Measured properties

## WS2 (P-6m2, film, 1 layer, 295 K): Pressure coefficient dE/dP of the direct A exciton of monolayer WS2 adhering to silica glass, from photoreflectance under hydrostatic pressure (uncertainty 28); positive means the energy rises under pressure (the soft substrate enlarges the in-plane compression)
Lab-measured results
value: 123 meV/GPa

## Sn3N4 (Fd-3m, powder, 295 K): Approximate mean rate at which the optical band gap (absorption edge) of spinel Sn3N4 widens under compression from ambient pressure to about 100 GPa at room temperature; positive means the gap opens with pressure. Measured with no pressure medium, so not strictly hydrostatic
Lab-measured results
value: 17 meV/GPa

## InCuTe2 (I-42d): Linear pressure coefficient dEg/dP of the band gap of chalcopyrite CuInTe2 at room temperature, under hydrostatic pressure (not biaxial strain); positive means the gap widens on compression
Lab-measured results
value: 53 meV/GPa

## InSe (R3m, 3-layer polytype): Pressure coefficient dE/dP of the direct band gap at Z, in the nearly linear range above 1 GPa of hydrostatic pressure (positive: the gap widens; the shift is nonlinear below 1 GPa)
Lab-measured results
value: 64 meV/GPa

## ZnO (P63mc): Hydrostatic pressure coefficient dE/dP of the B gap (second valence band to conduction band, about 7 meV above the fundamental gap) of wurtzite ZnO; positive means it widens under compression
Lab-measured results
value: 25.3 meV/GPa

## Mo0.5W0.5S2 (P63/mmc, monolayer, 1H monolayer, random alloy): direct optical gap, linear region, hydrostatic pressure
Lab-measured results
value: 36 meV/GPa

## BAs (F-43m): Rate at which the indirect band gap (photoluminescence peak) decreases with hydrostatic pressure between 0 and 19.4 GPa; a positive number means the gap narrows under compression, so dEg/dP is negative
Lab-measured results
value: 5.15 meV/GPa

## Cs2TeCl6 (Fm-3m, powder): Average rate at which the indirect optical (Tauc) gap narrows under compression from 19.6 to 47.4 GPa; positive means the gap decreases with pressure
Lab-measured results
value: 21.6 meV/GPa

## WS2 (P-6m2, film, 1 layer, 295 K): Pressure coefficient dE/dP of the A-exciton photoluminescence peak of monolayer WS2 adhering to silica glass, under hydrostatic pressure (uncertainty 30); positive means the energy rises under pressure (the soft substrate enlarges the in-plane compression)
Lab-measured results
value: 133 meV/GPa

## InN (P63mc, 295 K): Hydrostatic pressure coefficient dEg/dP of the fundamental band gap of wurtzite InN, from absorption edges extrapolated to zero electron density (positive: the gap widens under compression)
Lab-measured results
value: 32 meV/GPa

## GaN (P63mc): Hydrostatic pressure coefficient of the band gap of wurtzite GaN, dEg/dP (positive: the gap widens under compression)
Lab-measured results
value: 41.4 meV/GPa

## VSe2 (P-3m1, 1T): omega2 branch near (0 2.25 0.7) r.l.u., linear increase up to 13 GPa
Lab-measured results
value: 0.3 meV/GPa